Table 7. Forbidden gap of some solids
Material	Eg (eV)
Ca2CuO2Cl2	2.04
CaTe	4.1
Ca3Fe2Cl2O5	2.08
Ca4Bi6O13	2.82
Ca3V2O8	3.55
CaMg2N2	3.2